The forbidden gap is 0.9 eV for OsAs2 and 2.13 eV for Hg3AsSe4I.